Values from experiment

CeRhIn5 (P4/mmm, 0 K): antiferromagnetic to paramagnetic, T_N extrapolated to 0 K (Pc) by measurement -> value 2.3 GPa
CdO (Fm-3m, powder, rocksalt (B1) to CsCl-type (B2)): B1 to B2 transition under hydrostatic pressure by measurement -> value 90.6 GPa
Si2N2O (Cmc21, powder): Pressure above which crystalline Si2N2O gradually and irreversibly turns amorphous on static compression, with a rise in the coordination of Si by measurement -> value 25 GPa
MoO3 (Pnma, powder): Approximate pressure at which Pnma alpha-MoO3 transforms to the P21/m phase MoO3-II on compression at room temperature (an observed transition pressure, not an equilibrium one) by measurement -> value 12 GPa
MgF2 (P42/mnm, rutile to CaCl2-type, 300 K): rutile to CaCl2-type by measurement -> value 9.9 GPa
Fe3S (I-4, powder, tetragonal, 300 K): magnetically ordered to non-magnetic state by measurement -> value 21 GPa
RbCl (Fm-3m): Pressure at which RbCl transforms from the rock-salt (B1) structure to the CsCl-type (B2) structure by measurement -> value 0.55 GPa
N2 (Pa-3): Experimental pressure at which cubic α-N2 transforms to γ-N2 on compression at low temperature by measurement -> value 0.35 GPa
WS2 (P-6m2, film, 1 layer, 295 K): Hydrostatic pressure at which the direct-exciton photoluminescence of monolayer WS2 on silicon vanishes, which the authors take as the direct-to-indirect gap crossover by measurement -> value 0.73 GPa
BaMoO4 (I41/a, powder): Hydrostatic pressure at which scheelite BaMoO4 transforms to its first high-pressure phase on compression; reversible, with no observable hysteresis by measurement -> value 5.8 GPa
MgSe (Fm-3m): Resistance of rock-salt MgSe's volume to pressure, B0 = -V dP/dV at zero pressure (uncertainty 1.6 GPa), from a Birch fit with B0' = 4.1 to volumes measured up to 146 GPa, a range that includes the continuous FeSi-type distortion above about 99 GPa by measurement -> value 62.8 GPa
NiSi (Pmmn, polycrystal, 295 K): Zero-pressure bulk modulus K0 = -V dP/dV of Pmmn NiSi, from a third-order Birch-Murnaghan fit to the cell volume measured from 0 to 44 GPa at room temperature (V0 = 11.650 A3 per atom, K0' = 4.6) by measurement -> value 162 GPa